With a band gap of about 6.39 eV, KZn2BO3Cl2 is an insulator.

Li2B4O7 is characterized by a band gap of 10.1 eV.

BC2N is known to have a band gap of 2.0 eV.

UB12 has a band gap of 0 eV. It is a metal.

SrB4O7 exhibits a band gap of 10.33 eV.

CH6BF4N3 is an insulator. Its band gap is around 6.42 eV.

LaPt2B2C is a metal, with no band gap.

UB2 has a band gap of 0 eV. It is a metal.

Mn5SiB2 has no band gap: it is a metal.

For ZrB12, the band gap is zero.